BaRh2 has a band gap of 0 eV. It is a metal.

Another example is CuBaSiTe3, with a band gap of approximately 1.65 eV.

For Ba2GdInSe5, $E_g$ = 2.24 eV.

Take the band gap of BaZnBO3F to be 5.56 eV.